Sr2GeSe4
Band gap: 2.0 eV

SnS1.62Se0.38
Band gap: 1.79 eV

Tl4SnSe4
Band gap: 1.5 eV

Zn0.59Be0.41Se
Band gap: 3.64 eV

TlSe
Band gap: 0.74 eV

Ag2SeO3
Band gap: 3.72 eV

NaHfCuSe3
Band gap: 1.3 eV

La3LuSe6
Band gap: 1.26 eV

SnSe0.87S0.1I0.03
Band gap: 0.93 eV

AgInSe2
Band gap: 1.23 eV